| Material | Band gap (eV) |
|---|---|
| Cu3PS3Se | 2.06 |
| Cu1.93Zn0.98Si1.03Se4 | 2.22 |
| Cu3SbSe4 | 0.31 |
| Cu0.55Ag0.4InTe2 | 0.89 |
| Mg2Cu | 0 |
| Sr2ZnCu2(SO)2 | 2.7 |
| ScCuS2 | 2.05 |
| Rb2Gd4Cu4S9 | 1.94 |
| Cu2MgSn3S8 | 1.65 |
| Cu6PS5Cl | 2.22 |